| Crystal | E_g (eV) |
|---|---|
| PtSc | 0 |
| SrScCuS₃ | 2.24 |